Experimental results

Task: give the experimental result for EuTe2 (I4/mcm, CuAl2-type tetragonal, 150 K).
Answer: unit cell a = 6.971 Å, c = 8.18 Å